| Crystal | Eg (eV) |
|---|---|
| CuHgSCl | 1.52 |
| Ce3Cl(SiS4)2 | 2.77 |
| Bi4ClI3O4 | 1.81 |
| Cs2SnCl2.68Br3.32 | 3.55 |
| Cs2SnCl2.35Br3.65 | 3.4 |
| KCl | 8.5 |